How wide is the band gap in magnesium metagermanate (MgGeO3)? It's 5.68 eV.

Going from BaFMgBi to Ca5Mg4(VO4)6, the band gap rises from 0.9 eV to 2.59 eV.

Cd3Mg is metallic, so its band gap is 0 eV.

Consider barium magnesium tetrafluoride (BaMgF4), which has a band gap of 9.5 eV.

Ba1.9Eu0.1MgSi2O7 is an insulator. Its band gap is approximately 6.89 eV.

Magnesium diboride is a metal, with no band gap.

What is the band gap of Li4MgGe2S7? It is around 4.12 eV.

Hg3Mg5 is a metallic conductor, and has no band gap.

Consider Mg0.375Mn0.625GeN2, which has a band gap of about 2.7 eV.